| composition | unit cell, measured |
|---|---|
| Ce6Mg23Ge (Fm-3m, 298 K) | a = 14.597 Å, 25.92 Å³ per atom |
| BiClO (P4/nmm, 293 K) | a = 3.885 Å, c = 7.349 Å, 18.49 Å³ per atom |
| Ag2ZnSiO4 (Pc, powder) | a = 5.42 Å |
| CsSn2Br5 (I4/mcm, powder, 295 K) | a = 8.504 Å, c = 15.299 Å |
| PbC3ON7H3 (P21/c, 296 K) | 11.36 Å³ per atom |
| TcAgO4 (I41/a, 100 K) | a = 5.303 Å, c = 11.81 Å, 13.84 Å³ per atom |
| H2V3O8 (Pnma, powder, orthorhombic, Pnma setting, 293 K) | a = 16.859 Å, b = 3.634 Å, c = 9.326 Å |
| Rb2SiP4O13 (P-1) | 13.85 Å³ per atom |